compound	value (measured) [meV/GPa]
BN (P63/mmc, hexagonal (hBN)): indirect band gap, absorption edge shift	-36